lithium iron(III) pyrophosphate
Gap: 2.58 eV

Cu0.11Li0.89GaO2
Gap: 3.0 eV

Li3AlP2
Gap: 2.75 eV

Li2SrSnS4
Gap: 3.1 eV

lutetium sulfide (Lu2S3)
Gap: 3.18 eV

LuRh2
Gap: 0 eV